| Material | Forbidden gap (eV) |
|---|---|
| BaZr0.92Fe0.08O3 | 3.2 |
| LaFe2As2 | 0 |